Table 6. Bandgap of some solids
Material	E_g (eV)
Li2ZnGeS4	4.07
Hg2GeSe4	1.17
Ge0.946Sn0.054	0.61
Sr2GeSe4	2.0
La5Ge3	0
lanthanum(III) hydride (LaH3)	1.87
benzene (C6H6)	8.0
C4H4N6O5	2.45
KH3(SeO3)2	4.88
GdBrH2	2.66